NaRhO2 is a semiconductor. Its gap is about 1.8 eV. With a gap of 2.81 eV, Ti0.95Zr0.05O2 is a semiconductor. How wide is the gap in DyNbO4? It's 4.93 eV. RbOs2O6 has a gap of 0 eV. It is a metal. Cu0.11Li0.89GaO2's gap is about 3.0 eV. What is the gap of Y2GdSbO7? It is approximately 2.44 eV.